The band gap of BaSn5 is 0 eV, as it is metallic.

The valence and conduction bands of BaHf0.176Zr0.824S3 are separated by about 1.88 eV.

Eg(Ba1.25Sr0.75ZnWO6) = 3.34 eV.

What is the band gap of BaTa2O6? It is about 4.1 eV.

For BaPd(IO3)4, the band gap is 1.97 eV.

BaCu3GaS4 possesses a band gap of 2.2 eV.

It takes 3.09 eV to lift an electron across the band gap of K2BaSnS4.

BaHf0.45Zr0.55S3 is a semiconductor whose band gap is about 1.88 eV.

Consider BaAlBO3F2, which has a band gap of around 7.52 eV.

Another example is Ba3Sc2Ag2Se2O5, with a band gap of 2.58 eV.